Reported measurements

Li0.25Ag0.75InSe2 (I-42d) by measurement -> unit cell a = 6.068 Å, c = 11.67 Å
Ca0.91Sr0.09Co1.86As2 (I4/mmm) by measurement -> unit cell a = 3.994 Å, c = 10.372 Å
Cr2WO6 (P42/mnm) by measurement -> unit cell a = 4.582 Å, c = 8.87 Å, 10.35 Å³ per atom
PbVO3Cl (Pnma, 153 K) by measurement -> unit cell a = 10.022 Å, b = 5.288 Å, c = 7.171 Å
ZnCu2SnSe4 (I-4, powder) by measurement -> unit cell a = 5.682 Å
BaH2O2 (P21/c, 300 K) by measurement -> unit cell 12.54 Å³ per atom
U2Ni2Sn (P4/mbm, powder, 295 K) by measurement -> unit cell a = 7.267 Å, c = 3.691 Å
C7H4S (P21/c, 293 K) by measurement -> unit cell 11.53 Å³ per atom
LaCuTeO (P4/nmm) by measurement -> unit cell a = 4.181 Å, c = 9.344 Å
Na2PdC2 (P-3m1, powder) by measurement -> unit cell c = 5.266 Å
ZnCr2O4 (Fd-3m, 298 K) by measurement -> unit cell a = 8.329 Å, 10.32 Å³ per atom
HfCuGe (I4/mmm) by measurement -> unit cell a = 3.764 Å
Ca3Si2As4 (P21/c) by measurement -> unit cell 23.92 Å³ per atom
SrPtPb (Pnma, powder) by measurement -> unit cell a = 7.664 Å, b = 4.77 Å, c = 8.267 Å
Ba2YNbO6 (Fm-3m) by measurement -> unit cell a = 8.432 Å, 14.99 Å³ per atom
LaAs2 (Cc, 295 K) by measurement -> unit cell 24.90 Å³ per atom
K2Sb2SO4F6 (P21/c) by measurement -> unit cell 16.34 Å³ per atom
LiCoPO4 (Pnma, 298 K) by measurement -> unit cell a = 10.216 Å, b = 5.916 Å, c = 4.702 Å, 10.15 Å³ per atom
NaNiF3 (Pnma, powder) by measurement -> unit cell b = 7.695 Å
Co3C10O9 (C2/c) by measurement -> unit cell 15.91 Å³ per atom
Al2O3 (R-3c, powder, corundum) by measurement -> unit cell a = 4.759 Å, c = 12.99 Å
PH3O4 (P21/c, 295 K) by measurement -> unit cell 8.77 Å³ per atom
SrLiH3 (Pm-3m) by measurement -> unit cell a = 3.833 Å
PrAl2Si2 (P-3m1, powder) by measurement -> unit cell a = 4.21 Å, c = 6.842 Å